Table 1. Gap of some solids
Material	Eg (eV)
CuAlBr₃Cl	4.39
CeFe₂Al₁₀	0.06
SrSn0.8Al0.2O3	4.0
AlMo₃	0
Gd₃Al₅O₁₂	5.87
Ho₂Al₃Si₂	0
Al₅C₃N	2.2
Al₂SiO₅	9.4
Sr₃AlSb₃	0.7
FeGa2.634Al0.366	0.4